| Material | E_g (eV) |
|---|---|
| CsBa2GeS4Cl | 3.33 |
| BaRu2As2 | 0 |